The band gap is 3.7 eV for Pr₂TeO₆ and 0 eV for LaPtSi.